Experimental results

[lab-measured] ZnTe (F-43m, 300 K): thermal conductivity = 18 W/(m K)
[lab-measured] Cd0.5Zn0.5Te (F-43m, 295 K): thermal conductivity = 2.473 W/(m K)
[lab-measured] Yb2SiO5 (C2/c, polycrystal, 295 K): thermal conductivity = 1.23 W/(m K)
[lab-measured] CuInTe2 (I-42d, 295 K): thermal conductivity = 6.2 W/(m K)
[lab-measured] LiGaO2 (Pna21, 295 K): thermal conductivity = 17 W/(m K)
[lab-measured] GeBi4Te7 (P-3m1, in the basal plane, subtracted, 295 K): thermal conductivity = 0.66 W/(m K)
[lab-measured] InN (P63mc, film, 295 K): thermal conductivity = 126 W/(m K)
[lab-measured] SrMoO4 (I41/a, in the basal plane, 295 K): thermal conductivity = 4.04 W/(m K)
[lab-measured] Ba3Zr2S7 (P42/mnm, in the basal plane, 295 K): thermal conductivity = 1.06 W/(m K)
[lab-measured] Si3N4 (P63/m, in the basal plane, 300 K): thermal conductivity = 69 W/(m K)
[lab-measured] ErNiSb (F-43m, polycrystal, subtracted, 295 K): thermal conductivity = 4 W/(m K)
[lab-measured] SiC (F-43m, 3-layer polytype, 295 K): thermal conductivity = 500 W/(m K)
[lab-measured] Ca0.96Mg0.04CO3 (R-3c, 300 K): thermal conductivity = 3.24 W/(m K)
[lab-measured] Ge0.875Sn0.125 (Fd-3m, 700 nm, 295 K): thermal conductivity = 5.2 W/(m K)
[lab-measured] Cd0.9Be0.1Te (F-43m, 295 K): thermal conductivity = 1.998 W/(m K)
[lab-measured] LaCuSeO (P4/nmm, polycrystal, 90.4% dense, 295 K): thermal conductivity = 2.47 W/(m K)
[lab-measured] CuI (F-43m, 295 K): thermal conductivity = 1.68 W/(m K)
[lab-measured] Cs2AgBiBr6 (Fm-3m, 295 K): thermal conductivity = 0.36 W/(m K)
[lab-measured] LiMgBi (F-43m, 300 K): thermal conductivity = 5.2 W/(m K)
[lab-measured] Ag8SnSe6 (Pmn21, polycrystal, 96% dense, subtracted, 300 K): thermal conductivity = 0.2 W/(m K)
[lab-measured] Ca5P3O12F (P63/m, 295 K): thermal conductivity = 2 W/(m K)
[lab-measured] TiCoSb (F-43m, polycrystal, 295 K): thermal conductivity = 19 W/(m K)
[lab-measured] UO2 (Fm-3m, 300 K): thermal conductivity = 7.6 W/(m K)
[lab-measured] CaCO3 (R-3c, along c, 303 K): thermal conductivity = 3.63 W/(m K)